What is the band gap of LuAu? It has none, as it is a metal.

CaLiAu has a band gap of 0 eV. It is a metal.